The accepted value for the band gap of RuSi0.5Ge0.5 is about 0.2 eV.

LaIr₂Si₂ is a metallic conductor, and has no band gap.

Mn0.47Zn0.53SiN2 has a band gap of 3.8 eV.

CeMo₂Si₂C is a metal (E_g = 0 eV).